Values from experiment

## NbAl3 (I4/mmm, polycrystal): Highest Sn content found dissolved in NbAl3, with Sn substituting for Al, in at.% of all atoms (phase composition Nb 25.9, Al 70.4, Sn 3.7 +/- 0.2). It is for NbAl3 grains in an as-cast Nb-17Al-17Sn alloy, so it is not an equilibrium limit; annealing at 900 degC lowered it to 0.7-1.4 at.%
Experimental results
value: 3.7 at.% Sn